Table 8. Band gap of some solids
Material	$E_g$ (eV)
cadmium metasilicate	5.1
LaCd₃P₃	0.73
SrCdGeSe₄	1.9
cadmium silicon diarsenide (CdSiAs₂)	1.55
Cd₄HgTe₅	1.05
K₂Au₄CdS₄	2.79
K₂Cd₃Te₄	2.26
CdDy₂S₄	2.5
cadmium phosphide (Cd₃P₂)	0.55
Cd0.97Be0.03Te	1.61